Mo is metallic, so its bandgap is 0 eV.

Cd0.95Mn0.05Te is characterized by a bandgap of 1.66 eV.